Take the band gap of MgSiN2 to be 5.6 eV. Na3Si17 is a metallic conductor, and has no band gap. For SiP2, the band gap is around 2.0 eV. What is the band gap of CaSiN2 (orthorhombic)? It is 4.16 eV. The band gap of PrCu2Si2 is 0 eV, as it is metallic. IrSi3 is a metal (E_g = 0 eV). Sr3MgSi2O8's band gap is 5.96 eV. Fe2SiS4 is characterized by a band gap of around 1.54 eV. For W3Si, the band gap is zero. ReSi2's band gap is 0.13 eV.